Eg(In4SnSe4) = 1.6 eV.

Take the forbidden gap of SnIn4S8 to be around 2.0 eV.